Q: What transverse speed of sound has been measured for CrGeTe3 (R-3, polycrystal)?
A: 1.783 km/s.